YCuOSe
Band-gap energy: 2.58 eV

CsCuBr3
Band-gap energy: 1.8 eV